The band gap is 3.2 eV in BiOIO3, against 0.2 eV in PbBi2Te4. Silver bismuth telluride (AgBiTe2) and Bi2ZnOB2O6 have band gaps of 0.3 and 3.03 eV, respectively. Consider Mg3Sb1.4Bi0.6, which has a band gap of approximately 0.27 eV. Another example is BiGdO3, with a band gap of 2.25 eV. BiRu is a metal (E_g = 0 eV). TbV2BiO8 possesses a band gap of 2.62 eV. It takes around 0.94 eV to lift an electron across the band gap of Ca5Bi2(NH)2. What is the band gap of Bi2OS2? It is 0.99 eV.